The band gap of GeFe2O4 (2.3 eV) is narrower than that of K4GeSe4 (2.46 eV).

Going from Pb0.91Ge0.09Se to Na2GeSe3, the band gap rises from 0.28 eV to 2.6 eV.